TaPbS2 is metallic, so its gap is 0 eV. RuSiTa has a gap of 0 eV. It is a metal. For tantalum dioxide fluoride (TaO2F), Eg = 4.1 eV. For Ba3Ta2Se9, Eg = 1.6 eV. Ditantalum silicide (Ta2Si) is a metallic conductor, and has no gap. The conduction band of magnesium ditantalate (MgTa2O6) lies 4.28 eV above its valence band.